HfS1.2Se0.8 exhibits a band gap of 1.66 eV.

AsI3(S8)3 ($E_g$ = 2.31 eV) is a semiconductor.

For Cu2HgSnS4, $E_g$ = 0.9 eV.

Another example is Sr2ScO3CuS, with a band gap of 3.17 eV.

HfS1.6Se0.4 and KSb5S8 have band gaps of 1.73 and 1.82 eV, respectively.

AgBi3S5 exhibits a band gap of about 0.6 eV.

Take the band gap of FePS to be around 0.25 eV.

HfS1.66Se0.34 is a semiconductor. Its band gap is around 1.73 eV.

The conduction band of Sn2SbS2I3 lies approximately 1.5 eV above its valence band.